Values from experiment

- CuCo2S3.6Se0.4 (Fd-3m, 295 K): unit cell (measured) a = 9.518 Å